Reported measurements

By experiment, one obtains for CoSb3 (Im-3, powder, 300 K) a unit cell of a = 9.032 Å. Measurements on MoWSe4 (P63/mmc) yield a unit cell of a = 3.288 Å. Measurements on CuPb5Se4Cl4O12 (C2/c) yield a unit cell of 18.39 Å³ per atom. By experiment, one obtains for PBr2N (P-1) a unit cell of 25.67 Å³ per atom.